Reported measurements

[measured] U2AgGe2O12 (Ama2, 273 K): unit cell = a = 7.124 Å, b = 10.771 Å, c = 14.024 Å, 15.83 Å³ per atom